What is the band gap of Pd₅Te? It has none, as it is a metal.

Ditellurium bromide (Te₂Br) is characterized by a band gap of about 0.6 eV.

What is the band gap of In8S2.82Te12.18? It is approximately 1.12 eV.

The band gap of ZnSe0.91Te0.09 is about 2.42 eV.